CeRhC2 (P41, powder, tetragonal CeRhC2-type) | experimental | unit cell a = 3.932 Å, c = 15.305 Å
LaRh2 (Fd-3m) | experimental | unit cell a = 7.628 Å, 18.49 Å³ per atom